Eu2O3's forbidden gap is 4.3 eV.

CaTa4O11 is known to have a forbidden gap of 4.4 eV.

Take the forbidden gap of Ca12Al14O33 to be 7.0 eV.

Eg(RbIO3) = 4.0 eV.

NbAgSe2O7 has a forbidden gap of 3.12 eV.

Eg(SrY2O4) = 6.1 eV.

Si4Al2O2N6 has a 6.2 eV forbidden gap.

How wide is the forbidden gap in KVO3? It's 3.1 eV.

The forbidden gap in EuNbO4 amounts to about 4.73 eV.

V5O9 is a narrow-gap material whose forbidden gap is approximately 0.2 eV.